| Material | Gap (eV) |
|---|---|
| Cd0.877Zn0.123Te | 1.58 |
| CdMo6S8 | 0 |
| Cd4SiSe6 | 1.95 |
| CsCdBr3 | 4.1 |
| SrCdSnSe4 | 1.54 |
| CeSF | 2.08 |